Zn0.76Ga0.24N0.24O0.76 exhibits a band gap of 2.83 eV.

Consider LaN₅Si₃, which has a band gap of 4.5 eV.

What is the band gap of BaSiN₂? It is about 4.1 eV.

The band gap in Sr₃SbN amounts to 1.15 eV.

Cuprous nitride (Cu₃N) and C₁₈H₁₄N₂O₂S₂ have band gaps of 1.75 and 2.46 eV, respectively.